The band gap is 3.75 eV for Sr3V2O8, 3.5 eV for CsZn0.25W1.75O6, 4.9 eV for Gd2Sn2O7, 3.8 eV for Lu3NbO7, 3.2 eV for SrTiO3, 0.48 eV for V2PO5, 2.46 eV for Ba2CoWO6, 5.06 eV for NaH4C3N3O4, 3.1 eV for Bi4Ti3O12 and 1.18 eV for Ba2MnO2Ag1.86Se2.